Experimental results

TiS3 (P21/m, nanostructure, layered trichalcogenide, ribbons, scanning tunneling spectroscopy, 300 K) | experimental | band gap 1.2 eV
Cu2O (Pn-3m, surface, cuprite, simple cubic, time-resolved two-photon photoemission, 300 K) | experimental | band gap 2.12 eV
CoP2 (P21/c, powder, temperature dependence of resistivity) | experimental | band gap 0.34 eV
Hg3AsS4Br (P63mc, optical absorption) | experimental | band gap 2.43 eV
NiO (Fm-3m, film, cubic (rock salt), UV-Vis-NIR transmittance, 300 K) | experimental | band gap 3.88 eV
Cs3Sb (Fd-3m, 300 K) | experimental | band gap 1.6 eV
Ga1.96Fe0.04O3 (C2/m, film, optical transmission) | experimental | band gap 4.14 eV
CeO2 (Fm-3m, nanostructure, diffuse reflectance) | experimental | band gap 3.19 eV